It takes around 1.52 eV to lift an electron across the band gap of Te₃Cl₂. Take the band gap of Bi₂YO₄Cl to be 2.5 eV. CsSnBr₂Cl (Eg = 2.1 eV) is a semiconductor. Eg(Ca₂CuO₂Cl₂) = 2.04 eV.